## ZrC (Fm-3m)
Experimental results
shear modulus: 162 GPa

## Pt (Fm-3m, 300 K)
Experimental results
shear modulus: 64 GPa

## Fe3Si (Fm-3m)
Experimental results
shear modulus: 88 GPa

## MgSiO3 (R-3)
Experimental results
shear modulus: 131 GPa

## Cu3Sn (Pmmn, 293 K)
Experimental results
shear modulus: 42 GPa

## Ti2AlC (P63/mmc, polycrystal)
Experimental results
shear modulus: 119 GPa

## Ir (Fm-3m)
Experimental results
shear modulus: 210 GPa

## NaCl (Fm-3m, 295 K)
Experimental results
shear modulus: 15 GPa

## Al2(FeSi)3 (P-1, polycrystal, 98% dense)
Experimental results
shear modulus: 102 GPa

## RbBr (Fm-3m)
Experimental results
shear modulus: 6.5 GPa

## Ca2TiSiO6 (Fm-3m)
Experimental results
shear modulus: 109 GPa

## Ti1.015Mo3.93C0.055 (Im-3m, 295 K)
Experimental results
shear modulus: 90 GPa

## CaCO3 (R-3c, 295 K)
Experimental results
shear modulus: 32 GPa

## CuInSe2 (I-42d, polycrystal, 295 K)
Experimental results
shear modulus: 22 GPa

## Ti0.885Cr0.112O0.0018 (Im-3m, 295 K)
Experimental results
shear modulus: 40 GPa

## NiAl (Pm-3m)
Experimental results
shear modulus: 76 GPa

## Si3N4 (Fd-3m, ceramic, cubic spinel (gamma))
Experimental results
shear modulus: 248 GPa

## Fe3S (I-4, powder, tetragonal, magnetic, 300 K)
Experimental results
shear modulus: 46 GPa